What is the band gap of Al2NpPd5? It has none, as it is a metal.

AlNiU is a metal (Eg = 0 eV).

The valence and conduction bands of Li5AlSe4 are separated by 3.65 eV.

For Cu9Al4, the band gap is zero.

Triniobium aluminide (Nb3Al) is a metal (Eg = 0 eV).

Calcium gadolinium aluminate is characterized by a band gap of 4.5 eV.